The band gap is 1.33 eV for CuBiSeCl2, 2.2 eV for Al2Ag2Bi2S3Cl8, 2.75 eV for BiOBr and 0.1 eV for BiBr0.5I0.5.